Band gap
- K2SbF2Cl3: 4.01 eV
- PbBiO2Cl: 2.55 eV
- CsCl: 8.3 eV
- Cs2WO1.3Cl4.7: 1.35 eV
- Cs2UCl6: 3.17 eV
- FeOCl: 1.9 eV
- Y2C2Cl2: 0 eV
- Ag5P(S2Cl)2: 2.71 eV
- CsPbBr1.8Cl1.2: 2.53 eV
- CsTl0.84Cl3: 2.5 eV